Table 3. Band gap of some solids
Material	$E_g$ (eV)
Ta2Se	0
YTaN2O	2.1
tantalum(V) oxide (Ta2O5)	4.0
tantalum	0